Measured properties

formula, source, unit cell
"Mn5Si0.9P0.1B2 (I4/mcm, 295 K)", measured, "a = 5.603 Å, c = 10.445 Å"
"Sb8Te3 (R-3m, powder, 90 K)", measured, "a = 4.271 Å, c = 63.896 Å"
"CePtIn3.6Zn0.4 (Cmcm, doped, orthorhombic YNiAl4-type, Cmcm setting, 300 K)", measured, "a = 4.518 Å, b = 16.757 Å, c = 7.367 Å"
"AgSO3F (P21/m, 100 K)", measured, "a = 5.413 Å, b = 8.174 Å, c = 7.544 Å"
"SnGa6Te10 (P3121, powder, 295 K)", measured, "a = 14.439 Å, c = 17.708 Å"
"Na0.467K0.467Li0.066NbO3 (P4mm, tetragonal perovskite)", measured, a = 3.962 Å
ZrCoF6 (Fm-3m), measured, "a = 7.989 Å, 15.93 Å³ per atom"
"BeAu (P213, powder, 300 K)", measured, a = 4.669 Å
"RbNa8Ga3P6 (Pnma, 200 K)", measured, "a = 22.276 Å, b = 4.695 Å, c = 16.356 Å, 23.76 Å³ per atom"
CaSiSnO5 (C2/c), measured, 12.17 Å³ per atom
AlP3O9 (Cc), measured, 11.39 Å³ per atom
Mg0.981Fe0.028Cr0.011Si0.979O3 (Pnma), measured, c = 4.782 Å